| Crystal | Eg (eV) |
|---|---|
| samarium(II) telluride (SmTe) | 0.63 |
| tritellurium dichloride (Te3Cl2) | 1.52 |
| Bi2Te1.5S1.5 | 0.2 |
| manganese(II) telluride (MnTe) | 1.3 |
| K2Cd2Te3 | 1.93 |
| cesium telluride (Cs2Te) | 3.3 |
| Mg3Pb3TeP2O14 | 4.96 |
| PbTe0.45Se0.35S0.2 | 0.34 |
| CuTe2Cl | 1.2 |
| AuIn5Te8 | 0.77 |